Tl₃AsS₄ is characterized by an energy gap of 1.8 eV. For AsPd₂, the energy gap is zero. What is the energy gap of NaSnAsS₄? It is around 2.17 eV. Take the energy gap of LaZnAsO to be about 1.5 eV.